Measurements on C10H8Cl3NOS (P-1, 298 K) yield a unit cell of 12.88 Å³ per atom.
Measurements on Ga41Mo8 (R-3, 300 K) yield a unit cell of a = 14.019 Å, c = 15.054 Å, 17.43 Å³ per atom.
By experiment, one obtains for Fe0.65Ni0.35 (Fm-3m) a unit cell of a = 3.595 Å.
Measurements on Mg2SiO4 (Pnma) yield a unit cell of a = 10.19 Å, b = 5.978 Å, c = 4.753 Å, 10.34 Å³ per atom.
By experiment, one obtains for BiC2ON9H6S (P-1, 173 K) a unit cell of 11.63 Å³ per atom.
Measurements on VPt3 (I4/mmm) yield a unit cell of a = 3.839 Å, c = 7.796 Å, 14.36 Å³ per atom.
By experiment, one obtains for Tb4Se3N2 (C2/m) a unit cell of 23.02 Å³ per atom.
By experiment, one obtains for Mn2GaFe (Pm-3m) a unit cell of a = 3.753 Å.